Values from experiment

[lab-measured] TiO2 (P42/mnm, along a): electronic permittivity = 5.91
[lab-measured] MnO (Fm-3m, rocksalt): electronic permittivity = 4.85